[measured] ZrN (Fm-3m, film, 295 K): plasma energy = 7.66 eV